Gap
- La3Se4Cl: 1.75 eV
- Ba2BiInSe5: 1.4 eV
- thallium indium diselenide (TlInSe2): 1.21 eV
- Hf0.3Ti0.7Se2: 0.1 eV
- Zn0.51Mn0.49Ga2Se4: 2.38 eV
- SrZnSiSe4: 1.93 eV
- Hg3AsSe4I: 2.13 eV
- tantalum(IV) selenide (TaSe2): 0 eV
- NaInS0.5Se1.5: 2.48 eV
- Re6Se8Cl2: 1.58 eV